The band gap is 0.54 eV for In0.82Ga0.18As, 3.0 eV for Cs2In2Cl6, 1.49 eV for IrI3, 0 eV for Ge2Ir2La, 0 eV for Nb3Ir and 2.4 eV for TiIrSb.